{"formula": "BaZrO3 (Pm-3m)", "source": "measured", "shear modulus [GPa]": 103}
{"formula": "Ti0.94Ga0.06 (P63/mmc, hcp alpha Ti solid solution)", "source": "measured", "shear modulus [GPa]": 46}
{"formula": "V15Nb (Im-3m)", "source": "measured", "shear modulus [GPa]": 47.1}
{"formula": "Li (Im-3m, 298 K)", "source": "measured", "shear modulus [GPa]": 4}
{"formula": "Ti3AlC (Pm-3m, powder)", "source": "measured", "shear modulus [GPa]": 83.4}
{"formula": "TmZn (Pm-3m, 300 K)", "source": "measured", "shear modulus [GPa]": 38.1}
{"formula": "NbC (Fm-3m)", "source": "measured", "shear modulus [GPa]": 198}
{"formula": "Ce (Fm-3m, at room temperature, by ultrasonic pulse overlap, on a polycrystal)", "source": "measured", "shear modulus [GPa]": 11.2}